The energy gap is 3.5 eV for Sr2MnGe2O7 and 2.42 eV for SrHgGeSe4.